| Crystal | Energy gap (eV) |
|---|---|
| Sr₂ZnCu₂(SO)₂ | 2.7 |
| Y6Ge2.5S14 | 1.71 |
| nickel monosulfide | 0.15 |
| Zn0.05Cd0.95S | 2.48 |
| LiBa₂GaS₄ | 3.54 |
| copper antimony disulphide (CuSbS₂) | 1.5 |